La5Si3 has an energy gap of 0 eV. It is a metal. CoLa3 has an energy gap of 0 eV. It is a metal. La4Ti3O12 exhibits an energy gap of about 3.9 eV. LaO is a metallic conductor, and has no energy gap.